Consider Y6Si2.5S14, which has a bandgap of 2.4 eV. LaCu₂Si₂ is a metal, with no bandgap. Consider LiLaSiS₄, which has a bandgap of 3.71 eV. The conduction band of Ba₄SiSb₂Se₁₁ lies around 1.43 eV above its valence band.